| Crystal | Bandgap (eV) |
|---|---|
| AgI (wurtzite) | 3.0 |
| Ga(IO3)3 | 3.94 |
| Cs2TeI6 | 1.5 |
| Cs2SnI3.18Br2.82 | 1.52 |
| Tl2TeI6 | 1.47 |
| HgI2 (tetragonal) | 2.13 |